What is the bandgap of Pb₂BO₃Br? It is around 3.33 eV. CuPb₁₃Sb₇S₂₄ has a 1.44 eV bandgap. $E_g$(lead(II) selenide (PbSe)) = 0.27 eV. For Bi₂Pb, the bandgap is zero.